SbSBr's band gap is 2.22 eV.

USbTe is a metallic conductor, and has no band gap.

NaSbTe2 has a band gap of 0.47 eV.

What is the band gap of La4Sb3? It has none, as it is a metal.

The band gap in BiSbYO4Cl amounts to approximately 2.35 eV.

V3Sb2 has no band gap: it is a metal.